Band gap
- SrCdSiS₄: 3.61 eV
- Co₂MnSi: 0 eV
- NiSi: 0 eV
- PrRh₂Si₂: 0 eV
- Ta₃Si: 0 eV
- Ba0.928Ca0.072Si2: 1.17 eV
- Mn₄Si₇: 0.6 eV
- Re₃Si₅Y₂: 0 eV
- Fe₂SiS₄: 1.54 eV
- Cu₆Si₆O₁₈: 3.52 eV